The accepted value for the band gap of Zn0.59Be0.41Se is around 3.64 eV.

ZrBe13 is a metal, with no band gap.

BeGeN2 (Eg = 4.9 eV) is a wide-gap material.

CrBe12 is a metal, with no band gap.

Barium dititanate (BaTi2O5) is a wide-gap material with a band gap of 3.4 eV.

Ag2BaGeS4 has a 2.12 eV band gap.